Experimental results

compound & method & unit cell \\
\hline
Rb6MnS4 (P63mc) & experiment & a = 10.193 Å, c = 7.926 Å \\